Values from experiment

[experimental] CeCu2Si0.4Ge1.6 (I4/mmm, for Ce, 1.6 K): ordered moment = 0.59 μB